Zn2NCl has a 3.21 eV band gap.

The band gap of Cs3ZnI5 is around 4.33 eV.

The valence and conduction bands of Zn3Ta2O8 are separated by around 4.5 eV.

K10Zn4Ge4S17 has a band gap of 3.34 eV.

Ca(ZnSb)2 is known to have a band gap of about 0.26 eV.

Cd0.877Zn0.123Te (E_g = 1.58 eV) is a semiconductor.